| Compound | E_g (eV) |
|---|---|
| SrNb2V2O11 | 2.01 |
| distrontium divanadate | 2.97 |
| Sr0.93La0.07TiO3 | 3.15 |
| SrNi2As2 | 0 |
| Sr2Mg(BO3)2 | 7.21 |
| Sr3Ti2O5F4 | 3.51 |